Reported measurements

compound, source, unit cell
"Ba2CdOsO6 (Fm-3m, powder, 295 K)", measured, a = 8.319 Å
Nb0.95Ti0.05FeSb (F-43m), measured, a = 5.946 Å
"C12F3I3 (P-1, 150 K)", measured, "a = 4.592 Å, b = 9.124 Å, c = 17.066 Å"
"Ba3Cu4SbS6O (Pnma, 293 K)", measured, "a = 9.061 Å, b = 10.85 Å, c = 13.94 Å, 22.84 Å³ per atom"
LiSn (I41/amd), measured, "a = 4.387 Å, c = 25.511 Å"
HfN (Fm-3m), measured, a = 4.52 Å
PuSb (Fm-3m), measured, "a = 6.241 Å, 30.39 Å³ per atom"
"FeRe2O6 (P42/mnm, 295 K)", measured, "a = 4.74 Å, c = 2.859 Å"
"CdAs2O6 (P-31m, 293 K)", measured, "a = 4.827 Å, c = 4.866 Å, 10.91 Å³ per atom"
AgAsO3 (Pca21), measured, "a = 19.488 Å, b = 6.6 Å, c = 12.661 Å, 13.57 Å³ per atom"
AgSb2F12 (P-1), measured, 14.65 Å³ per atom
"AlC2H6SeCl3 (Pbcm, 100 K)", measured, "a = 6.205 Å, b = 12.603 Å, c = 10.479 Å, 15.76 Å³ per atom"
"SrNiSn3 (I4mm, powder)", measured, c = 10.966 Å
"ZnS (F-43m, sphalerite (zinc blende))", measured, a = 5.409 Å
"LaNiAsO (P4/nmm, powder)", measured, "a = 4.123 Å, c = 8.188 Å"
"C7H8AgN3O4 (P-1, 153 K)", measured, 10.18 Å³ per atom